Consider KTaO3 (perovskite), which has a band gap of 3.57 eV. Hg2Ta2O7 is known to have a band gap of 1.8 eV. The band gap of NaYbO2 is 4.5 eV. Li2PdO3 is known to have a band gap of approximately 2.29 eV. The valence and conduction bands of Ba8Al2IrO14 are separated by 0.7 eV. With a band gap of approximately 6.1 eV, SrHfO3 is an insulator. Sr0.95La0.05TiO3's band gap is approximately 3.02 eV. K3GeS3(OH)(H2O) is known to have a band gap of 3.7 eV. GdBi2ClO4 is a semiconductor whose band gap is 2.34 eV. How wide is the band gap in Ba2TeO? It's around 2.93 eV.